The band gap in Pb3.0SBr2.6I1.5 amounts to 2.33 eV.

Another example is CsSnCl1.5Br1.5, with a band gap of 2.26 eV.

The band gap in AgBr amounts to 2.6 eV.

Cs2Sn2Br3I3 (Eg = 1.56 eV) is a semiconductor.